The conduction band of ruthenium diantimonide (RuSb₂) lies 0.3 eV above its valence band.

Ruthenium tetraphosphide is a narrow-gap material with an energy gap of about 0.38 eV.

U₂RhIn₈ is a metal, with no energy gap.

BaRh₂ is a metallic conductor, and has no energy gap.